| formula | electric polarisation [μC/cm²], measured |
|---|---|
| TbMnO3 (Pnma, roughly, along b) | 0.08 |
| CoCr2O4 (Fd-3m, roughly, induced by the conical spin order below 26 K) | 0.0002 |
| BaNiF4 (Cmc21, along c, by ferroelectric switching, on a single crystal) | 6.7 |